{"formula": "YV2Al20 (Fd-3m, powder, cubic CeCr2Al20 type)", "source": "experimental", "unit cell": "a = 14.539 Å"}
{"formula": "TiOF (P42/mnm, 90 K)", "source": "experimental", "unit cell": "a = 4.653 Å, c = 3.014 Å"}
{"formula": "PtAl2 (Fm-3m, film, 295 K)", "source": "experimental", "unit cell": "a = 5.941 Å"}
{"formula": "ZrAl3 (I4/mmm, powder)", "source": "experimental", "unit cell": "a = 4.014 Å, c = 17.315 Å"}
{"formula": "SrNbO2N (I4/mcm)", "source": "experimental", "unit cell": "a = 5.71 Å, c = 8.104 Å"}
{"formula": "C7H7NO3 (P-1, 150 K)", "source": "experimental", "unit cell": "9.29 Å³ per atom"}
{"formula": "LiSn4Au3 (P63mc)", "source": "experimental", "unit cell": "a = 4.483 Å, c = 20.557 Å, 22.36 Å³ per atom"}
{"formula": "Ag1.3Na1.7YCl6 (R-3)", "source": "experimental", "unit cell": "a = 6.915 Å, c = 18.537 Å"}
{"formula": "Eu2H4Pd (Pnma)", "source": "experimental", "unit cell": "a = 7.495 Å, b = 5.433 Å, c = 9.579 Å, 13.93 Å³ per atom"}
{"formula": "MnSiC5Cl3O5 (P21/c, 102 K)", "source": "experimental", "unit cell": "18.20 Å³ per atom"}
{"formula": "CsHgF3 (Pm-3m)", "source": "experimental", "unit cell": "a = 4.57 Å, 19.09 Å³ per atom"}
{"formula": "UH6C2O9 (P21/c)", "source": "experimental", "unit cell": "12.18 Å³ per atom"}
{"formula": "ScPH11C2N2O4F3 (C2/c, 293 K)", "source": "experimental", "unit cell": "8.98 Å³ per atom"}
{"formula": "MnAu2 (I4/mmm)", "source": "experimental", "unit cell": "a = 3.37 Å"}
{"formula": "La0.875Sr1.125MnO4 (I4/mmm, 295 K)", "source": "experimental", "unit cell": "a = 3.814 Å, c = 12.938 Å"}
{"formula": "C22H30N2O4 (P-1, 295 K)", "source": "experimental", "unit cell": "a = 6.936 Å, b = 6.957 Å, c = 12.003 Å"}